Another example is KBiP2S6, with a band gap of 2.3 eV.

The band gap in Te2P2O9 amounts to around 4.3 eV.

The band gap in As0.72P0.28 amounts to 0.17 eV.

Iron tetraphosphide is known to have a band gap of about 0.32 eV.